Values from experiment

compound	value (experimental) [degC/kbar]
CuPt (R-3m): Change of the order-disorder transition temperature of L1_1-ordered CuPt per kbar of applied pressure, almost linear up to 80 kbar (negative: pressure lowers it; uncertainty 0.1 degC/kbar)	-0.9